USb is metallic, so its band gap is 0 eV.

TaSb2 is a metal, with no band gap.

The band gap of Bi0.6Sb1.4Te3 (0.18 eV) is narrower than that of SbNbO4 (3.1 eV).

It takes 0.58 eV to lift an electron across the band gap of Ga0.878In0.122As0.113Sb0.887.

Cs3Sb1.48Bi0.52Cl9 has a 2.83 eV band gap.

Tb4GaSbS9 exhibits a band gap of about 2.44 eV.

SbSeBr has a band gap of around 1.84 eV.

CaSb2 is metallic, so its band gap is 0 eV.

What is the band gap of DyNiSb? It is 0.13 eV.